LiNiPO4
Band gap: 5.1 eV

BiNi
Band gap: 0 eV